Ba2YTaO6 is characterized by a forbidden gap of around 4.6 eV. MgY2S4 is a semiconductor with a forbidden gap of approximately 2.38 eV. YTiO3 is characterized by a forbidden gap of approximately 1.0 eV. For Ge2Y, the forbidden gap is zero.